Values from experiment

Experiment gives BiVO4 (I41/amd, film, tetragonal zircon) a highest zone-centre phonon of 855.6 cm⁻¹.
Experiment gives CuCrO2 (R-3m, 3-layer polytype, powder) a highest zone-centre phonon of 703 cm⁻¹.
Experiment gives CoH8C4(NO2)2 (C2/m, powder) a highest zone-centre phonon of 3311 cm⁻¹.
Experiment gives YbF3 (Pnma, 295 K) a highest zone-centre phonon of 530 cm⁻¹.
Experiments find that ZrNCl (R-3m) has a highest zone-centre phonon of 601 cm⁻¹.
Experiment gives Sr2RuO4 (I4/mmm, K2NiF4-type tetragonal, 15 K) a highest zone-centre phonon of 695.5 cm⁻¹.
Experiments find that Sr(NH2)2 (I41/amd) has a highest zone-centre phonon of 3269 cm⁻¹.
Experiment gives MgO (Fm-3m, rocksalt, 300 K) a highest zone-centre phonon of 396 cm⁻¹.
Experiment gives NbIrTe4 (Pmn21, orthorhombic Pmn2_1) a highest zone-centre phonon of 261.2 cm⁻¹.
Experiments find that BiVO4 (C2/c, powder, monoclinic scheelite (clinobisvanite)) has a highest zone-centre phonon of 826 cm⁻¹.
Experiment gives PtN2 (Pa-3) a highest zone-centre phonon of 891 cm⁻¹.
Experiment gives CoSi (P213) a highest zone-centre phonon of 420 cm⁻¹.
Experiments find that LaPO4 (P21/c, powder, 295 K) has a highest zone-centre phonon of 1092 cm⁻¹.
Experiment gives AgCl (Fm-3m, 25 K) a highest zone-centre phonon of 119 cm⁻¹.
Experiment gives Cs2NaY0.99Cr0.01Cl6 (Fm-3m, 295 K) a highest zone-centre phonon of 284 cm⁻¹.
Experiments find that CaSO4 (Cmcm) has a highest zone-centre phonon of 1160 cm⁻¹.
Experiment gives MoO3 (Pnma, powder, orthorhombic alpha) a highest zone-centre phonon of 994 cm⁻¹.
Experiment gives InSb (F-43m, zinc blende) a highest zone-centre phonon of 180 cm⁻¹.
Experiments find that NaCNO (R-3m) has a highest zone-centre phonon of 2178 cm⁻¹.
Experiment gives NbAs2 (C2/m, monoclinic, 10 K) a highest zone-centre phonon of 300 cm⁻¹.
Experiment gives CaWO4 (I41/a, nanostructure) a highest zone-centre phonon of 909.8 cm⁻¹.
Experiment gives InP (F-43m, zinc blende (B3)) a highest zone-centre phonon of 306.9 cm⁻¹.
Experiments find that Mg2SnS4 (Pnma) has a highest zone-centre phonon of 400 cm⁻¹.
Experiments find that FeO (Fm-3m, rock salt) has a highest zone-centre phonon of 320 cm⁻¹.